ScNb(PbO3)2 is characterized by a bandgap of approximately 3.2 eV. NbCu3Se4 is a semiconductor. Its bandgap is 2.14 eV. For HfNb, the bandgap is zero. DyNbO4's bandgap is about 4.93 eV.